Energy gap
- Te2V2O9: 2.0 eV
- Zn0.4Mg0.6WO4: 4.76 eV
- Sr0.95La0.05TiO3: 3.02 eV
- ScV0.2P0.8O4: 4.18 eV
- Ca3Al2Ge3O12: 6.0 eV
- thallium sesquioxide (Tl2O3): 1.4 eV
- SrNb2V2O11: 2.01 eV
- silver periodate (AgIO4): 1.69 eV
- Hg(CNO)2: 4.4 eV
- CsTe2O6: 1.36 eV